Reported measurements

Mn3Ni20P6 (Fm-3m, powder, for Mn, 4 K) was studied experimentally, and its ordered moment equals 4.7 μB.

As measured, SrVHO2 (P4/mmm, for V) is found to have an ordered moment of 1.56 μB.

As measured, LaSrMnO4 (I4/mmm, for Mn, 20 K) is found to have an ordered moment of 3.21 μB.

Ca(CoP)2 (I4/mmm, for Co, 4.2 K) was studied experimentally, and its ordered moment equals 0.35 μB.